Gap
- Cd0.9482Zn0.0518Te: 1.54 eV
- Pd3Te: 0 eV